Another example is Bi12TiO20, with a band gap of 3.1 eV. It takes 4.09 eV to lift an electron across the band gap of KLaTiO4.